Table 2. Band gap of some solids
Material	E_g (eV)
CaFe2O4	1.9
CrFeO3	1.67